Going from Pb2Se2O7 to Cs4PbCl6, the band gap rises from 3.49 eV to 4.37 eV.

Pb2.2Sn0.8O4 is known to have a band gap of 2.5 eV.

What is the band gap of PbTe0.65Se0.35? It is 0.3 eV.